| Crystal | Eg (eV) |
|---|---|
| Dy3GaS6 | 2.8 |
| Er2S3 | 2.58 |
| MgEr2S4 | 2.38 |
| ErCrO3 | 3.28 |
| Er3GaS6 | 3.08 |
| NaEr(MoO4)2 | 3.69 |
| CeErS3 | 1.3 |
| Eu2MnGe2S6O | 2.34 |
| Lu2EuSe4 | 1.7 |
| EuAu5 | 0 |